Experimental results

[experimental] BN (P63mc, powder, 295 K): Pressure derivative of the isothermal bulk modulus of wurtzite BN, dB0/dp, from compression up to 66 GPa at room temperature (positive means it stiffens under pressure; uncertainty 0.7): value = 4.9 GPa per GPa